Table 2. Gap of some solids
Material	E_g (eV)
Cu2Sn0.5Si0.5S3	1.4
chromium sulfide bromide	1.5
cerium sesquisulfide	2.0
Bi2Te2S	0.22